The gap is 1.86 eV for SrLaCuS3, 0 eV for LaPd2Si2, 1.5 eV for LaZnAsO, 1.6 eV for LaYbS3, 4.35 eV for lanthanum orthoniobate and 0 eV for lanthanum carbide.